Take the energy gap of ScNbO4 to be about 4.8 eV. NbAs2 is metallic, so its energy gap is 0 eV.